- TaS3 (P21/m): unit cell (measured) 18.6 Å³ per atom
- NiP (Pbca): unit cell (measured) a = 4.88 Å, b = 6.89 Å, c = 6.05 Å, 12.7 Å³ per atom